MoB has no forbidden gap: it is a metal. What is the forbidden gap of Re3B? It has none, as it is a metal. Take the forbidden gap of AlSnBO4 to be around 3.73 eV. HfB2 is a metallic conductor, and has no forbidden gap. It takes 8.43 eV to lift an electron across the forbidden gap of KBe2BO3F2. Pd5B2 is a metallic conductor, and has no forbidden gap.